CeAl4Ni
Band gap: 0 eV

NiNb2O6
Band gap: 2.2 eV